The accepted value for the band gap of TmCrO3 is 3.29 eV.

For La2CrO6, the band gap is about 2.39 eV.

SrCr2As2 is metallic, so its band gap is 0 eV.

Cr is metallic, so its band gap is 0 eV.

The band gap in HgCr2Se4 amounts to 0.84 eV.

CuSnCrS4 is known to have a band gap of 0.9 eV.

How wide is the band gap in CrSb2? It's around 0.16 eV.

For CrB2, the band gap is zero.

For BaCrO4, the band gap is 2.63 eV.

Cr3Os is a metallic conductor, and has no band gap.